Experimental results

## Au (Fm-3m, 1173 K): Enthalpy of mixing of the disordered fcc Au-Ni solid solution near 50 at.% Ni at 1173 K, from EMF measurements, per atom of alloy relative to pure solid Au and Ni (positive = endothermic; concentrated alloy, not the dilute limit)
Measured results
value: 77 meV/atom

## Rh (Fm-3m, 1100 K): Enthalpy of mixing of the disordered fcc alloy Rh0.5Pt0.5 (50 at.% Pt in Rh) from pure Rh and Pt at 1100 K, per atom of alloy. Negative means mixing releases heat
Measured results
value: -28.4 meV/atom

## Cu (Fm-3m, 720 K): Enthalpy of mixing of the Au-rich, disordered fcc Cu-Au solid solution with 75 at.% Au at 720 K, per atom of alloy, relative to pure solid Cu and Au; negative is exothermic
Measured results
value: -31 meV/atom